Cu1.96Zn0.99Ge0.28Si0.74Se4 is a semiconductor with a gap of 1.86 eV.

Mg2Si is a semiconductor. Its gap is 0.78 eV.

MgSiAs2 is a semiconductor with a gap of 1.83 eV.

KCeSiS4 is a semiconductor. Its gap is 2.68 eV.

URhSi is a metal, with no gap.

The valence and conduction bands of ZnSiAs2 are separated by about 1.7 eV.